The accepted value for the bandgap of Cd0.56Mg0.44Se is approximately 2.7 eV.

Ca2CdP2 is known to have a bandgap of approximately 1.98 eV.

With a bandgap of 4.2 eV, CdAl2S4 is a wide-gap material.

For SrCdSnSe4, the bandgap is 1.54 eV.